The band gap in Al₂O₃ (sapphire) amounts to 9.0 eV. Triiron aluminide is metallic, so its band gap is 0 eV. V₃Al is a metal (Eg = 0 eV). What is the band gap of zirconium trialuminide? It has none, as it is a metal. The band gap of aluminum antimonide (1.6 eV) is narrower than that of calcium thioaluminate (CaAl₂S₄) (4.63 eV). Zr₃Al₂ has a band gap of 0 eV. It is a metal. LaAl₃Au has no band gap: it is a metal. Cu₉Al₄ is a metal (Eg = 0 eV). Copper aluminum ditelluride's band gap is 2.06 eV.